composition	value (measured) [eV]
ZnSe (F-43m, 295 K): Room-temperature band-gap bowing parameter b of ZnSe1-xTex, in Eg = (1-x)Eg(ZnSe) + x Eg(ZnTe) - b x(1-x), fitted to crystals with x from 0 to 0.4 and ZnTe; positive b means the gap lies below the linear interpolation	1.45